Laboratory data

composition	unit cell (lab-measured)
Ca2FeOsO6 (P21/c)	a = 5.393 Å, b = 5.508 Å
NaCo0.5Sn1.5O4 (Pnma, 298 K)	a = 9.416 Å, b = 3.116 Å, c = 11.107 Å
Zr5Al4 (P63/mcm)	a = 8.447 Å, c = 5.81 Å
Cs6U6As12O55 (P1, 293 K)	16.84 Å³ per atom
PbBiO2Br (I4/mmm)	a = 3.982 Å, c = 12.766 Å
BaHClO (Pnma, powder, 295 K)	a = 7.381 Å, b = 4.476 Å
SrZrO3 (Pnma, powder, orthorhombic perovskite, Pbnm setting, 295 K)	a = 5.796 Å, b = 5.817 Å, c = 8.205 Å
MnCrO4 (Cmcm, 298 K)	a = 5.588 Å, b = 8.457 Å, c = 6.521 Å, 12.84 Å³ per atom